LuB₂Ru₃ is a metal (Eg = 0 eV). The band gap of LuNi₄P₂ is 0 eV, as it is metallic. The band gap is 3.8 eV in Lu₃NbO₇, against 3.21 eV in Lu0.5Pr0.5VO4. B₄LuRu₄ has a band gap of 0 eV. It is a metal. Another example is Lu₃Al₅O₁₂, with a band gap of approximately 7.0 eV.